Table 8. Band gap of some solids
Material	E_g (eV)
V₅Ge₃	0
Bi₄Ge₃O₁₂	4.1
Pb0.6Ge0.4Se	0.4
GeO₂ (rutile)	4.68